The bandgap in Cu₂BaSnSe₂S₂ amounts to approximately 1.63 eV.

CuS₂ has a bandgap of 0 eV. It is a metal.